Reported measurements

KBe2BO3F2 (R-3c, powder) | experimental | bulk modulus 31 GPa
ZrS2 (P-3m1, powder) | experimental | bulk modulus 32.7 GPa
Li2RhO3 (C2/m, powder, monoclinic honeycomb, low-pressure phase, 300 K) | experimental | bulk modulus 100.4 GPa
CaTiO3 (Pnma) | experimental | bulk modulus 180.6 GPa
CaMnO3 (Pnma, powder, orthorhombic perovskite) | experimental | bulk modulus 173.4 GPa
MgO (Fm-3m) | experimental | bulk modulus 163.1 GPa
Ba2MgSi2O7 (C2/c) | experimental | bulk modulus 85 GPa
Mg2.99Y0.01Sb2 (P-3m1, 95% dense) | experimental | bulk modulus 38.6 GPa
EuB6 (Pm-3m, powder, 295 K) | experimental | bulk modulus 139 GPa
Sm2O3 (Ia-3, powder) | experimental | bulk modulus 149 GPa
PuSe (Fm-3m) | experimental | bulk modulus 98 GPa
Tm2O3 (Ia-3, polycrystal) | experimental | bulk modulus 147 GPa
PbF2 (Fm-3m) | experimental | bulk modulus 64 GPa
Na2MgS2O12H8 (P21/c, by x-ray diffraction under pressure, on a single crystal) | experimental | bulk modulus 36 GPa
B13N2 (R-3m) | experimental | bulk modulus 200 GPa
Zn(CN)2 (Pn-3m, powder, cubic, head-to-tail disordered cyanide, 50 K) | experimental | bulk modulus 38.5 GPa